ScV0.3P0.7O4 is a wide-gap material whose band gap is around 3.94 eV.

TlSbP₂Se₆ is a semiconductor whose band gap is 1.68 eV.

LaFePO is a metallic conductor, and has no band gap.

CdAg₂(PS₃)₂ has a band gap of around 2.49 eV.

What is the band gap of Cu₂PHO₅? It is 3.2 eV.

The band gap of YOs₄P₁₂ is 0 eV, as it is metallic.